Laboratory data

- FePd (P4/mmm): magnetic anisotropy constant (measured) 1.8 MJ/m³